Energy gap
- PbGeS3: 2.57 eV
- PbGd2Te4: 0.46 eV
- lead(II) carbonate (PbCO3): 4.4 eV
- Pb9Sb22S42: 1.48 eV
- lead(II) selenite: 3.17 eV
- Pb3Zr5: 0 eV
- Li2PbGeS4: 2.41 eV
- RbPb2Cl5: 4.83 eV
- CsPbBr2.4Cl0.6: 2.41 eV
- lead(II) telluride (PbTe): 0.31 eV